Sr3Sc2Cu2Se2O5 has a band gap of 2.9 eV.

With a band gap of 2.74 eV, C24H26N2O2S2 is a semiconductor.

Going from Ba3ScInO5Cu2S2 to BGO (Bi4Ge3O12), the band gap rises from 2.41 eV to 4.1 eV.